PuCoGa5 is a metal (E_g = 0 eV). SrPt3P is a metallic conductor, and has no bandgap. Cesium hexabromoplatinate is a semiconductor whose bandgap is 1.88 eV. PtTl2 is metallic, so its bandgap is 0 eV.